Some typical values of the band gap are 1.39 eV for ReSeS and 4.12 eV for Li₄MgGe₂S₇.